| Material | Band gap (eV) |
|---|---|
| Ti4Ir2O | 0 |
| Ti5Ge3 | 0 |